NH4Be2BO3F2
Band gap: 8.12 eV

calcium pyroantimonate
Band gap: 4.02 eV

bismuth titanate
Band gap: 3.1 eV

Bi7O5F11
Band gap: 4.05 eV

Sr2CaWO6
Band gap: 3.6 eV

Ti0.9375V0.0625O2
Band gap: 2.91 eV